What is the band gap of K2Cu2ThS4? It is 2.17 eV. For KAgPSe3, the band gap is 2.39 eV. It takes about 1.95 eV to lift an electron across the band gap of K2FeGe3Se8. KSbP2S6 is known to have a band gap of around 2.9 eV. The conduction band of KTbSe4 lies 1.65 eV above its valence band. Consider K2EuGeSe5, which has a band gap of 1.84 eV. The band gap of KSbS2 is approximately 1.67 eV. The band gap in KZrCuS3 amounts to approximately 1.4 eV. Another example is KEuGeS4, with a band gap of about 1.71 eV. With a band gap of about 2.01 eV, K2HgSnSe4 is a semiconductor.